When ZnS (F-43m) is measured, the Young's modulus is 88 GPa.